Band gap
- rubidium hydride (RbH): 4.91 eV
- LaFeSiH: 0 eV
- C7H8N2O2: 2.49 eV
- benzene: 8.0 eV